Sr3SbN is a semiconductor. Its forbidden gap is 1.15 eV. ThNiAsN has a forbidden gap of 0 eV. It is a metal. What is the forbidden gap of BC2N? It is about 2.0 eV. NaH4C3N3O4 is an insulator whose forbidden gap is about 5.06 eV. It takes 2.61 eV to lift an electron across the forbidden gap of C10H4N4S4. ThNCl possesses a forbidden gap of 3.79 eV.